[experimental] Ni (Fm-3m): Size of the relative volume difference between ferromagnetic and paramagnetic nickel (spontaneous volume magnetostriction), in units of 1e-4, ±0.15. The sign is unsettled: it is quoted as positive for (V_FM - V_PM)/V_PM, but negative values are also reported: value = 3.24 1e-4 (relative volume)